Band gap
- Rb2TiCu2S4: 2.19 eV
- TiIrSb: 2.4 eV
- lithium hexatitanate: 3.52 eV
- CBTi: 3.36 eV